Reported measurements

[lab-measured] Li2MnO2 (P-3m1): unit cell = a = 3.195 Å, c = 5.303 Å, 9.38 Å³ per atom
[lab-measured] CeZnIn (P63/mmc): unit cell = a = 4.787 Å
[lab-measured] Na9Co2O7 (Pca21): unit cell = a = 9.548 Å, b = 9.904 Å, c = 10.192 Å, 13.39 Å³ per atom
[lab-measured] LiFeP2O7 (P21, powder): unit cell = a = 4.823 Å, b = 8.081 Å, c = 6.942 Å
[lab-measured] PrP (Fm-3m): unit cell = a = 5.88 Å, 25.41 Å³ per atom
[lab-measured] VPO7 (P21/c): unit cell = 14.83 Å³ per atom
[lab-measured] K2SrNb6Cl18 (R-3, 273 K): unit cell = a = 9.303 Å, c = 25.941 Å, 24.00 Å³ per atom
[lab-measured] SbI3Cl8 (P-1): unit cell = 31.29 Å³ per atom
[lab-measured] Zr0.5Ti0.5Cr2 (P63/mmc): unit cell = a = 5.027 Å, c = 8.141 Å
[lab-measured] H8AuC6N4Cl5 (C2/c, 213 K): unit cell = 14.07 Å³ per atom
[lab-measured] Ba3Mg3(BO3)3F3 (P-62m, hexagonal P-62m polymorph): unit cell = a = 8.804 Å, c = 4.025 Å
[lab-measured] NiSeS (Pa-3): unit cell = a = 5.813 Å
[lab-measured] SmMn7O12 (C2/m, powder, 100 K): unit cell = c = 7.484 Å
[lab-measured] HgCN2 (P21/c): unit cell = c = 6.852 Å
[lab-measured] Ce0.905Hf0.095O2 (Fm-3m): unit cell = a = 5.389 Å
[lab-measured] NaF (Fm-3m, 341 K): unit cell = a = 4.64 Å, 12.49 Å³ per atom
[lab-measured] TmZnPO (R-3m): unit cell = c = 30.079 Å
[lab-measured] YPO4 (I41/amd): unit cell = a = 6.878 Å, c = 6.036 Å, 11.90 Å³ per atom
[lab-measured] Cs3Sb1.58Bi0.42Br9 (P-3m1): unit cell = a = 7.909 Å, c = 9.728 Å
[lab-measured] Pt0.903Ru0.097 (Fm-3m): unit cell = a = 3.917 Å
[lab-measured] C9H2F2N2S2 (P-1, 93 K): unit cell = 12.15 Å³ per atom
[lab-measured] U2Co3O8 (Pnnm): unit cell = a = 5.11 Å, b = 10.3 Å, c = 6.15 Å, 12.45 Å³ per atom
[lab-measured] Fe0.2Ni0.8 (Fm-3m): unit cell = a = 3.548 Å
[lab-measured] W3N4 (Pm-3m): unit cell = a = 4.122 Å, 10.01 Å³ per atom